How wide is the band gap in Li2BaGeSe4? It's about 2.4 eV.

CuBaSiTe3 has a 1.65 eV band gap.

The band gap is 1.3 eV in BaCoSO, against 0.26 eV in BaBiTe3.

It takes 2.58 eV to lift an electron across the band gap of Ba3SiSe5.

Ba2V2O7 has a 3.09 eV band gap.